Table 4. Forbidden gap of some solids
Material	$E_g$ (eV)
Ca₃V₂O₈	3.55
V₂O₅	2.24
ScV0.5P0.5O4	3.46
CrVO₄	2.6
NaBiMoWO₈	3.24
ZrW₂O₈	4.0
Sr₂WO₅	4.0
Tc₃W₂	0
LaWN₃	1.2
SnWO₄ (α)	1.7